Gap
- Pb2P2S6: 2.57 eV
- SrPt3P: 0 eV
- PdP2: 0.65 eV
- LaMnPO: 1.0 eV
- AlP: 2.45 eV
- Li6PS5Cl: 3.88 eV